Experimental results

By experiment, one obtains for Ca4SmB3O10 (Cm) a unit cell of 12.8 Å³ per atom. Measurements on Zn2Te3O8 (C2/c, powder) yield a unit cell of c = 11.78 Å. By experiment, one obtains for MoH10C4Cl4O2 (Cc, 100 K) a unit cell of 12.7 Å³ per atom. By experiment, one obtains for NaMnCl3 (R-3) a unit cell of a = 6.59 Å, c = 18.63 Å, 23.4 Å³ per atom. Measurements on GdMn6Sn6 (P6/mmm, hexagonal HfFe6Ge6 type) yield a unit cell of a = 5.54 Å, c = 9.03 Å. By experiment, one obtains for Mg3Co2Ga7 (C2/c) a unit cell of a = 9.09 Å, b = 9.46 Å, c = 9.44 Å. By experiment, one obtains for BaCu8As4 (I4/m) a unit cell of a = 10.46 Å, c = 3.97 Å. By experiment, one obtains for CsBe2F5 (P4132) a unit cell of a = 7.94 Å, 15.6 Å³ per atom. Measurements on Si2H2O3 (R-3) yield a unit cell of a = 9.13 Å, c = 15.36 Å, 13.2 Å³ per atom. Measurements on CaF2 (Fm-3m, powder, fluorite, 302 K) yield a unit cell of a = 5.46 Å. Measurements on H4AuC2S2N3 (C2/c, 150 K) yield a unit cell of 14.1 Å³ per atom. Measurements on NaH5SO4 (P21/c, 293 K) yield a unit cell of 10.7 Å³ per atom.